Consider Na2BaSnS4, which has a band gap of around 3.27 eV.

Take the band gap of NaYbSe2 to be 1.9 eV.

Take the band gap of Na6Pb3(PS4)4 to be 2.7 eV.

The valence and conduction bands of NaSn0.5Fe0.5S2 are separated by around 1.5 eV.

NaGe3P3 and Na4SnS4 have band gaps of 2.06 and 3.25 eV, respectively.